| Crystal | Eg (eV) |
|---|---|
| Na2HC3N3O3 | 5.06 |
| CF0.5 | 2.2 |